CsZnGdTe3 is a semiconductor whose band gap is 2.12 eV. The band gap in ZnAl2S4 amounts to about 3.42 eV. The valence and conduction bands of ZnPS3 are separated by 3.4 eV. How wide is the band gap in Be0.6Zn0.4O? It's 5.01 eV. K10Zn4Ge4S17 possesses a band gap of approximately 3.34 eV. Li0.5Zn0.5Ge1.5Ga0.5N3 is a wide-gap material whose band gap is 3.27 eV.